Laboratory data

Sb2Se2.64S0.36 (Pnma, nanostructure, diffuse reflectance) was studied experimentally, and its band gap equals 1.2 eV.